Experiments find that Mn3CoSi0.5Ge0.5 (P213, 10 K) has a unit cell of a = 6.3 Å.
Experiment gives GdNiIn2 (Cmcm) a unit cell of a = 4.33 Å, b = 10.45 Å, c = 7.33 Å.
Experiment gives KZnCO3F (P-6c2, 293 K) a unit cell of a = 5.02 Å, c = 8.36 Å, 13.0 Å³ per atom.
Experiments find that Y0.9Bi0.1FeO3 (Pnma, orthorhombic perovskite, Pnma setting, 300 K) has a unit cell of a = 5.27 Å, b = 5.57 Å, c = 7.58 Å.
Experiments find that Eu3OsO7 (Cmcm) has a unit cell of a = 10.73 Å, b = 7.39 Å, c = 7.45 Å, 13.4 Å³ per atom.
Experiment gives CuCr2O4 (Fddd, powder, orthorhombic distorted spinel, F-lattice setting, 11 K) a unit cell of a = 8.54 Å, b = 8.54 Å, c = 7.71 Å.
Experiment gives VO2 (P42/mnm, film, 88 nm) a unit cell of c = 2.86 Å.
Experiments find that Rb3Nb2AsSe11 (Cc) has a unit cell of 29.1 Å³ per atom.
Experiment gives Mn3SnC (Pm-3m, powder, cubic antiperovskite, 300 K) a unit cell of a = 4 Å.
Experiments find that SmBi2O4Cl (P4/mmm) has a unit cell of a = 3.89 Å, c = 8.95 Å.
Experiments find that LiV2P3O12 (P21/c) has a unit cell of 11.4 Å³ per atom.
Experiment gives MoSe2 (P63/mmc, 2H hexagonal) a unit cell of a = 3.29 Å, c = 12.96 Å.